YCo₃B₂ has a band gap of 0 eV. It is a metal.

TiB is a metallic conductor, and has no band gap.

For RbZn₂BBr₂O₃, the band gap is 5.79 eV.

The band gap in BAs amounts to 1.82 eV.

TbB₁₂ is metallic, so its band gap is 0 eV.

Take the band gap of BaAl₂B₂O₇ to be approximately 6.19 eV.

For BaB₂O₄, $E_g$ = 6.2 eV.

Cr₃B₂ is a metal, with no band gap.

VB₂ is a metallic conductor, and has no band gap.

For B₂O₃, $E_g$ = 9.0 eV.